The band gap of TlPb2Br3I2 is 2.53 eV.

TlV6S8 is metallic, so its band gap is 0 eV.

The valence and conduction bands of Tl2O3 are separated by approximately 1.4 eV.

Tl2SnTe5's band gap is around 0.25 eV.

The valence and conduction bands of TlGaSe2 are separated by approximately 1.93 eV.

TlS2 (E_g = 1.4 eV) is a semiconductor.